Tl6SeI4 has a wider band gap (1.86 eV) than HfSe3 (1.02 eV). The band gap is 5.27 eV in Ge(SeO3)2, against 1.65 eV in CsHgSbSe3.